Experimental results

CuFe2S3 (Pnma, roughly, for Fe) | measured | ordered moment 3.2 μB
Ce2MgSi2 (P4/mbm, at 2 K, by neutron diffraction, on a single crystal, for Ce) | measured | ordered moment 1.4 μB
SrCo1.7Ni0.3As2 (I4/mmm, for Co) | measured | ordered moment 0.2 μB
BaFe2S0.33Se2.67 (Pnma, for Fe, 1.5 K) | measured | ordered moment 2.8 μB
Ba0.825K0.175Fe2As2 (Fmmm, for Fe, 1.7 K) | measured | ordered moment 0.683 μB
PrCrO3 (Pnma, at 10 K, by neutron diffraction, on a powder, for Cr) | measured | ordered moment 2.34 μB
KCrS2 (R-3m, powder, for Cr) | measured | ordered moment 3.04 μB
Fe3Ge (Pm-3m, by magnetisation measurements, for Fe) | measured | ordered moment 2.2 μB
Sr2LuRuO6 (P21/c, by neutron diffraction, for Ru) | measured | ordered moment 2.1 μB
Mn3Si (Fm-3m, the larger of two Mn sites' moments, at a low temperature, by neutron diffraction, on a single crystal, for Mn) | measured | ordered moment 1.72 μB
NdMnAsO (P4/nmm, powder, tetragonal ZrCuSiAs type, for Nd, 2 K) | measured | ordered moment 1.93 μB
NiS2 (Pa-3, powder, for Ni, 4.2 K) | measured | ordered moment 1.17 μB
Mn3IrSi (P213, powder, for Mn, 5 K) | measured | ordered moment 2.92 μB
SrFe2As2 (Fmmm, powder, orthorhombic distorted ThCr2Si2-type, for Fe, 1.5 K) | measured | ordered moment 1.01 μB
Mn2CrSbO6 (P21/c, powder, for Mn, 2 K) | measured | ordered moment 4.8 μB
CoO (Fm-3m, at a low temperature, for Co) | measured | ordered moment 3.98 μB
Dy0.5Y0.5MnO3 (P63cm, hexagonal manganite, for Mn, 1.6 K) | measured | ordered moment 3.7 μB
Fe2.87GeTe2 (P63/mmc, for Fe, 2 K) | measured | ordered moment 1.27 μB
NpFe2 (Fd-3m, by neutron diffraction, on a polycrystal, for Np) | measured | ordered moment 1.09 μB
Cu2V2O7 (Fdd2, for Cu) | measured | ordered moment 0.93 μB
CaFeO3 (P21/c, the larger of two sites' moments, by neutron diffraction, for Fe) | measured | ordered moment 3.5 μB
KMnAs (P4/nmm, at 14 K, by neutron diffraction, for Mn) | measured | ordered moment 4.03 μB
DyMn6Sn6 (P6/mmm, for Mn) | measured | ordered moment 2.11 μB
NdMnGe (Pnma, powder, for Mn, 2 K) | measured | ordered moment 3.73 μB